Forbidden gap
- CoSc: 0 eV
- Co₂MnSi: 0 eV
- CoS₂: 0 eV
- CeCo₃B₂: 0 eV
- ZnFe₄CoO₈: 1.31 eV
- CoP₃: 0.43 eV